Indium(III) borate (InBO3) is known to have a bandgap of 5.3 eV.

Consider Cd(SbO3)2, which has a bandgap of about 3.48 eV.

Zirconium tungstate is characterized by a bandgap of approximately 4.0 eV.

Ba2WO5 has a wider bandgap (3.9 eV) than titanium oxybromide (TiOBr) (1.65 eV).

It takes around 0.26 eV to lift an electron across the bandgap of MnO2 (β).

The conduction band of SrMnGe2O6 lies 3.39 eV above its valence band.

The valence and conduction bands of Zn0.24Ga0.76N0.76O0.24 are separated by about 2.78 eV.

The bandgap of CaMnGe2O6 is around 3.44 eV.

ScNb(PbO3)2 (E_g = 3.2 eV) is a wide-gap material.